Reported measurements

formula	unit cell (experimental)
C12H9N2 (P-1, 293 K)	10.1 Å³ per atom
CsPb2Br5 (I4/mcm, layered tetragonal, 300 K)	a = 8.49 Å, c = 15.18 Å